The valence and conduction bands of Ce3I(SiS4)2 are separated by about 2.92 eV. The band gap of Ho2Al3Si2 is 0 eV, as it is metallic. YSO is characterized by a band gap of about 6.69 eV. Trinickel silicide has a band gap of 0 eV. It is a metal.